Laboratory data

[experimental] GaSe (P-6m2): unit cell = a = 3.743 Å, c = 15.919 Å, 24.14 Å³ per atom
[experimental] Ga2Te3 (F-43m): unit cell = a = 5.898 Å
[experimental] NpPd3 (P63/mmc, polycrystal, 295 K): unit cell = a = 5.765 Å, c = 9.545 Å
[experimental] C5H5BrClN (Pca21, 297 K): unit cell = a = 14.274 Å, b = 4.44 Å, c = 10.581 Å
[experimental] LaBMoO6 (P21, 293 K): unit cell = 12.79 Å³ per atom
[experimental] FeH8N3O13 (P21/c, 100 K): unit cell = 10.06 Å³ per atom
[experimental] H6C3S2N (C2/m, 298 K): unit cell = 11.78 Å³ per atom
[experimental] Ba2MgWO6 (Fm-3m, 295 K): unit cell = a = 8.134 Å
[experimental] Gd1.14Y0.86O3 (Ia-3): unit cell = a = 10.712 Å
[experimental] TaFe1.7V0.3 (P63/mmc): unit cell = a = 4.862 Å, c = 7.924 Å
[experimental] La3SnN0.93O0.04 (Pm-3m): unit cell = a = 5.095 Å
[experimental] Gd1.5Ce0.5Ti2O7 (Fd-3m): unit cell = a = 10.231 Å
[experimental] C8H19NOZn (P-1, 100 K): unit cell = 8.84 Å³ per atom
[experimental] C14H16AuS6 (P-1, 293 K): unit cell = 11.90 Å³ per atom
[experimental] FeH12C2N2Cl4 (Pccn, 160 K): unit cell = a = 7.19 Å, b = 7.19 Å, c = 19.1 Å, 11.76 Å³ per atom
[experimental] Nd3Si2ClO8 (Pnma): unit cell = a = 7.094 Å, b = 18.157 Å, c = 6.315 Å, 14.52 Å³ per atom
[experimental] C7INF4 (Pna21, 180 K): unit cell = a = 15.252 Å, b = 8.516 Å, c = 6.182 Å, 15.44 Å³ per atom
[experimental] FePO4 (Pnma): unit cell = a = 9.68 Å, b = 5.819 Å, c = 4.76 Å, 11.17 Å³ per atom
[experimental] TiOF2 (Pm-3m): unit cell = a = 3.798 Å
[experimental] Ca5Cu6O12 (P2/c): unit cell = 12.23 Å³ per atom
[experimental] BaZrN2 (P4/nmm, powder): unit cell = a = 4.161 Å, c = 8.392 Å
[experimental] TaSe2 (P63/mmc, powder): unit cell = a = 3.43 Å, c = 12.71 Å
[experimental] Sn4GeTe5 (Fm-3m): unit cell = a = 6.252 Å
[experimental] MnC5BrO5 (Pnma, 100 K): unit cell = a = 11.625 Å, b = 11.332 Å, c = 6.04 Å, 16.58 Å³ per atom
[experimental] LaInO3 (Pnma, 295 K): unit cell = a = 5.94 Å, b = 8.216 Å, c = 5.723 Å, 13.97 Å³ per atom
[experimental] Si2H6O (P212121): unit cell = a = 4.66 Å, b = 7.79 Å, c = 12.97 Å, 13.08 Å³ per atom
[experimental] CoS (P63mc, nanostructure): unit cell = a = 3.72 Å, c = 6.16 Å
[experimental] AgN3O4 (Pbca, 200 K): unit cell = a = 5.804 Å, b = 9.75 Å, c = 13.911 Å, 12.30 Å³ per atom
[experimental] Ce3PtIn11 (P4/mmm, tetragonal Ce3PdIn11 type): unit cell = a = 4.687 Å, c = 16.842 Å
[experimental] Ba6Nd2Ti4O17 (P63/mmc, 12-layer hexagonal perovskite, 296 K): unit cell = a = 5.993 Å, c = 29.952 Å
[experimental] NaCuC2 (P4/mmm, powder): unit cell = c = 4.96 Å
[experimental] Ba3.5Fe(CN)3 (P63, 100 K): unit cell = a = 15.588 Å, c = 5.723 Å